With an energy gap of 1.4 eV, ZnIn₂Te₄ is a semiconductor.

Zn0.51Mn0.49Ga2Se4 is a semiconductor whose energy gap is approximately 2.38 eV.